| Crystal | E_g (eV) |
|---|---|
| NdO | 0 |
| Nd2SO2 | 4.28 |